Band-gap energy
- Li0.2Zn0.8Ge1.2Ga0.8N3: 3.16 eV
- Li₂ZnGeSe₄: 2.5 eV
- Ru₂YZn₂₀: 0 eV
- Cd0.37Zn0.63Se: 2.23 eV